ZnRh2O4 is characterized by a band gap of 2.2 eV.

La3Rh4Sn13 is a metal ($E_g$ = 0 eV).

EuRhIn is metallic, so its band gap is 0 eV.

Rh5Y is a metallic conductor, and has no band gap.

B4Rh4Sm is metallic, so its band gap is 0 eV.

LaRh2 is a metal, with no band gap.

Zr75Rh25 is a metal ($E_g$ = 0 eV).

ThRh3 is metallic, so its band gap is 0 eV.

Ce2Ge5Rh3 is a metal ($E_g$ = 0 eV).

Rh3Bi14 has a band gap of 0 eV. It is a metal.